AgInS2 (chalcopyrite) has a 1.9 eV bandgap.

The bandgap in Ag3AuTe2 amounts to 0.58 eV.

The bandgap of AgYSiS4 is about 3.18 eV.

Caesium silver antimony bromide (Cs2AgSbBr6) exhibits a bandgap of around 1.64 eV.

It takes 2.45 eV to lift an electron across the bandgap of AgBr0.75I0.25.

With a bandgap of around 1.75 eV, Cs1.96K0.04AgBiBr6 is a semiconductor.